Another example is Mn0.5Cd0.5S, with a band gap of 2.24 eV.

La3AsS5Br2 is characterized by a band gap of around 2.83 eV.

La5Cu6O4S7 is a semiconductor whose band gap is about 2.0 eV.

The accepted value for the band gap of MgY6Si2S14 is 2.26 eV.